Measured properties

Researchers measured Se (P3221, film) and found that its electron affinity is 3.99 eV.